TaB is a metallic conductor, and has no band gap. SrZnGeS₄ is a wide-gap material. Its band gap is about 3.63 eV. Sr₃Sc₂Cu₂Se₂O₅ and Sr₂NiTeO₆ have band gaps of 2.9 and 3.71 eV, respectively.